CeSb2 has a band gap of 0 eV. It is a metal. With a band gap of around 0.09 eV, Sb2Se1.5Te1.5 is a narrow-gap material. For PbSbO2I, the band gap is 2.48 eV. La4InSbS9 is a semiconductor. Its band gap is around 2.07 eV. For Cs3Bi1.34Sb0.66Br9, E_g = 2.49 eV. With a band gap of 1.84 eV, SbSI is a semiconductor.